Silver(I) chloride is a wide-gap material whose band gap is 3.2 eV.

The conduction band of cesium hexachlorouranate(IV) lies 3.17 eV above its valence band.